Zn0.51Mn0.49Ga2Se4
Gap: 2.38 eV

SrZn2P2
Gap: 1.7 eV